| Compound | Gap (eV) |
|---|---|
| Na6CdS4 | 2.92 |
| NaGe3P3 | 2.06 |
| NaBiO3 | 2.6 |
| Cs2NaFeCl6 | 2.07 |
| NaSnAs | 0.65 |
| NaYbO2 | 4.5 |
| NaHfCuS3 | 1.5 |
| Na | 0 |
| Cu3NaSn2O6 | 2.2 |
| NaBi(WO4)2 | 3.47 |